U3Bi4Ni3 (I-43d, cubic Y3Sb4Au3-type) was studied experimentally, and its unit cell equals a = 9.579 Å.
C5H7Br (R3, 296 K) was studied experimentally, and its unit cell equals a = 16.565 Å, c = 5.335 Å, 10.84 Å³ per atom.
As measured, Al2O3 (R-3c) is found to have a unit cell of a = 4.757 Å, c = 12.988 Å, 8.48 Å³ per atom.
As measured, RbCuC2 (P42/mmc) is found to have a unit cell of a = 4.926 Å, c = 8.285 Å, 25.13 Å³ per atom.
CsPr2CuS4 (Cmcm, 293 K) was studied experimentally, and its unit cell equals a = 4.128 Å.
C7H4N (P21/c, 150 K) was studied experimentally, and its unit cell equals 9.84 Å³ per atom.
As measured, SrNd2Se4 (I-43d) is found to have a unit cell of a = 8.989 Å.
KWF6 (P-4c2, powder) was studied experimentally, and its unit cell equals a = 5.105 Å.
Zn2PHO5 (P-1) was studied experimentally, and its unit cell equals 10.82 Å³ per atom.
SiNi (Pnma) was studied experimentally, and its unit cell equals a = 5.18 Å, b = 3.34 Å, c = 5.62 Å, 12.15 Å³ per atom.
As measured, KY(WO4)2 (C2/c, 299 K) is found to have a unit cell of a = 10.624 Å, b = 10.337 Å, c = 7.55 Å.
SrCrF6 (R-3m) was studied experimentally, and its unit cell equals a = 7.109 Å, c = 6.863 Å.
C38H54Cl4N4O13Zn2 (P1, 298 K) was studied experimentally, and its unit cell equals 9.64 Å³ per atom.
GaMo1.0Mn1.0C (P63/mmc, film) was studied experimentally, and its unit cell equals c = 13 Å.
As measured, C14H18N4O4S2 (P-1, 129 K) is found to have a unit cell of a = 6.24 Å, b = 7.866 Å, c = 9.624 Å.
As measured, NiP3 (Im-3) is found to have a unit cell of a = 7.816 Å.
ZnPH12C6NO5 (P21/c, 295 K) was studied experimentally, and its unit cell equals 9.44 Å³ per atom.
As measured, RbFe(MoO4)2 (P-3m1) is found to have a unit cell of a = 5.69 Å, c = 7.48 Å.
C12H6BN2S2 (P-1, 173 K) was studied experimentally, and its unit cell equals 12.53 Å³ per atom.
As measured, YbP3H6O6 (C2/m, 293 K) is found to have a unit cell of 12.82 Å³ per atom.
As measured, LiScSi2O6 (C2/c) is found to have a unit cell of 11.02 Å³ per atom.
As measured, BaHBr (P4/nmm) is found to have a unit cell of a = 4.564 Å, c = 7.428 Å, 25.79 Å³ per atom.
Mn0.55Pb0.33Bi2.10Te4 (R-3m) was studied experimentally, and its unit cell equals a = 4.376 Å, c = 41.201 Å.
As measured, UB8O17 (Cc, 100 K) is found to have a unit cell of 11.38 Å³ per atom.
CrSi0.87Ge0.13Te3 (R-3, 295 K) was studied experimentally, and its unit cell equals a = 6.766 Å, c = 20.628 Å.
BAsO4 (I-4) was studied experimentally, and its unit cell equals a = 4.458 Å, c = 6.796 Å, 11.26 Å³ per atom.
Cs2UCrI2O12 (P21/c, 193 K) was studied experimentally, and its unit cell equals 18.48 Å³ per atom.
As measured, FeCu2SnSe4 (I-42m, polycrystal) is found to have a unit cell of a = 5.704 Å, c = 11.261 Å.
As measured, Cd2As2O7 (C2/m, 293 K) is found to have a unit cell of 13.55 Å³ per atom.
Dy2Ni2Ga0.2Al0.8 (Immm) was studied experimentally, and its unit cell equals a = 4.173 Å, b = 5.385 Å, c = 8.315 Å.
RhF4 (Fdd2, powder) was studied experimentally, and its unit cell equals a = 9.05 Å.
As measured, GaCr (R-3m, powder) is found to have a unit cell of a = 12.625 Å, c = 7.785 Å.